Nd2O3
Band-gap energy: 4.6 eV

Nd3WO6Cl3
Band-gap energy: 3.66 eV